Band gap
- Gd₂O₃: 5.3 eV
- Gd₄Sb₃: 0 eV
- Ba₃GeS₅: 3.0 eV
- BaCdGeS₄: 2.58 eV
- Cu₆GeWSe₈: 1.59 eV
- Ge₃₈Sb₈I₈: 1.16 eV
- SrGeOSe₂: 3.16 eV
- GeIrLa: 0 eV
- Ge(SeO₃)₂: 5.27 eV
- AgAlGeSe₄: 2.02 eV